What is the band gap of RhAsSb? It is 0.4 eV.

The band gap in NaAsSe2 amounts to 1.87 eV.